For magnesium dibromide (MgBr2), Eg = 8.2 eV. What is the band gap of PbSbO2Br? It is 2.67 eV.